| Crystal | Band gap (eV) |
|---|---|
| bismuth selenide iodide (BiSeI) | 1.32 |
| Cu2.06Zn1.02Ge0.57Si0.41Se4 | 1.54 |
| CuInS0.8Se1.2 | 1.09 |
| mercury selenogallate | 1.95 |